For Cu2EuGeS4, E_g = 2.32 eV. Cu2FeSnS4 has a 1.5 eV energy gap. The accepted value for the energy gap of KCu3S2 is 1.46 eV. LiCu3TiS4's energy gap is 2.23 eV. LaOCuS has a wider energy gap (3.1 eV) than Cu2ZnSiSe4 (2.2 eV). Ti0.99Cu0.01O2 is a wide-gap material with an energy gap of about 3.08 eV. The energy gap of Cu2GeS3 is around 1.59 eV. Cu3Pd has no energy gap: it is a metal. CuIn5Te8 has a 0.94 eV energy gap.